Take the band gap of Lu0.5Tb0.5VO4 to be 3.0 eV. The band gap of LaTiO3 is around 0.2 eV. BaTeO3 (P21/m)'s band gap is approximately 3.7 eV. The band gap is 3.51 eV in Sr3Ti2O5F4, against 1.87 eV in Nd4Se3O4. Mn(SbO2)2 is characterized by a band gap of around 2.65 eV.